In₂O₃(ZnO)₃ is a semiconductor whose forbidden gap is about 2.6 eV.

The forbidden gap in CuAl0.75Ga0.25O2 amounts to 3.17 eV.